What is the band gap of Ga2.25As0.75Se2.25? It is around 1.7 eV.

With a band gap of 2.75 eV, Bi₂Ga₄O₉ is a semiconductor.

Ga₄Fe₃ is metallic, so its band gap is 0 eV.

Ga1.2In0.8O3 is a wide-gap material. Its band gap is 3.82 eV.

What is the band gap of Nb₅Ga₃? It has none, as it is a metal.

Ga2Se0.6Te2.4 is a semiconductor whose band gap is 1.2 eV.